| Crystal | Band gap (eV) |
|---|---|
| MoRh2 | 0 |
| BiRhO3 | 1.3 |
| Ca3Ge13Rh4 | 0 |
| AgRhO2 | 1.7 |
| RhW | 0 |
| rhodium diselenide (RhSe2) | 0.6 |